Values from experiment

Ag (Fm-3m, polycrystal, 295 K) by measurement -> transverse speed of sound 1.6 km/s
Ti2SC (P63/mmc, ceramic, hexagonal 211 MAX phase, 300 K) by measurement -> transverse speed of sound 5.2 km/s
WC (P-6m2, ceramic, 98.5% dense) by measurement -> transverse speed of sound 4.4 km/s
Fe3C (Pnma, corrected for 2% porosity, at room temperature, by ultrasonic pulses, on a polycrystal) by measurement -> transverse speed of sound 3.1 km/s
Ce (Fm-3m, polycrystal) by measurement -> transverse speed of sound 1.3 km/s
TiB2 (P6/mmm, polycrystal, 293 K) by measurement -> transverse speed of sound 7.5 km/s
InGeTe3 (R-3, polycrystal) by measurement -> transverse speed of sound 1.7 km/s
AlN (P63mc) by measurement -> transverse speed of sound 6.4 km/s
V5Si3 (I4/mcm) by measurement -> transverse speed of sound 4.4 km/s
Sc (P63/mmc, polycrystal) by measurement -> transverse speed of sound 3.1 km/s
Fe2O3 (R-3c, ceramic, corundum) by measurement -> transverse speed of sound 4.2 km/s
YbAl3 (Pm-3m, polycrystal, 295 K) by measurement -> transverse speed of sound 3.7 km/s